La2O2SO4
Bandgap: 5.3 eV

Fe(IO3)3
Bandgap: 2.1 eV

Ba2YNbO6
Bandgap: 3.8 eV

Ba2Sb2O2S3
Bandgap: 2.78 eV

FeCr2O4
Bandgap: 2.5 eV

Mg3(VO4)2
Bandgap: 3.85 eV

YNbO4
Bandgap: 4.4 eV

Dy4O4Se3
Bandgap: 1.32 eV

Sr2ScO3F
Bandgap: 5.38 eV

Ca5(PO4)2(SiO4)
Bandgap: 5.16 eV